The band gap of CuNb3O8 (1.3 eV) is narrower than that of CsNdNb2O7 (3.64 eV). For strontium metaniobate, the band gap is about 4.18 eV. How wide is the band gap in Nb2Sn2O7? It's around 2.3 eV. The band gap of barium bismuth niobate (BaBi2Nb2O9) is 3.3 eV. The band gap of niobium dioxide (NbO2) is 0.88 eV.